Eg(Y₃Fe₅O₁₂) = 2.8 eV.

Y₂O₃ (Eg = 5.6 eV) is an insulator.

YVO₃ exhibits a bandgap of 1.7 eV.

YGeAu is a metal, with no bandgap.